Band gap
- HfB: 0 eV
- HfGe2: 0 eV
- HfRe2: 0 eV
- HfS1.36Se0.64: 1.66 eV
- HfS0.51Se1.49: 1.35 eV
- RbHfCuSe3: 1.2 eV
- HfRuP: 0 eV
- Hf5Re24: 0 eV
- CsHfCuSe3: 1.2 eV
- Pd2HfAl: 0 eV